Forbidden gap
- TaGeSi: 0 eV
- Cu1.95Zn1.00Ge0.37Si0.64Se4: 1.78 eV
- YbRh2Si2: 0 eV
- Co2MnSi: 0 eV
- CaMgSi: 0.26 eV
- Tb2Al3Si2: 0 eV
- Ba3SiSe5: 2.58 eV
- LaIrSi: 0 eV
- Nb5Si3: 0 eV
- UIr2Si2: 0 eV